| Compound | Eg (eV) |
|---|---|
| lanthanum scandium oxide | 6.0 |
| BiZn2VO6 | 2.4 |
| NaOsO3 | 0.1 |
| cesium vanadium trioxide (CsVO3) | 3.1 |
| Ba2MgMoO6 | 2.7 |
| chromium(III) tantalate | 2.82 |